NH4Be2BO3F2
Gap: 8.12 eV

LuN
Gap: 1.6 eV

CaNbO2N
Gap: 2.0 eV

BeGeN2
Gap: 4.9 eV

Zn2PN3
Gap: 3.7 eV

Na6Si3S8O
Gap: 3.57 eV